CsBe2BO3F2
Band-gap energy: 8.23 eV

C16H22Cl6F2N2Sn
Band-gap energy: 4.24 eV